What is the gap of KThCuS3? It is 2.95 eV.

The gap of Cs2TiAg2S4 is 2.44 eV.

Rh17S15 is a metal, with no gap.

AgHgPS4's gap is around 2.63 eV.

Mn0.5Cd0.5S is a semiconductor whose gap is around 2.24 eV.

PbGa2S4 exhibits a gap of about 2.38 eV.